For NaHfCuS3, E_g = 1.5 eV. Hf0.75Nb0.25 is metallic, so its band gap is 0 eV. The band gap of BaHf0.64Zr0.36S3 is around 1.96 eV. NdHfO2N (E_g = 3.4 eV) is a wide-gap material. Hf0.3Ti0.7Se2 has a 0.1 eV band gap. The accepted value for the band gap of MgSn(OH)6 is 4.09 eV.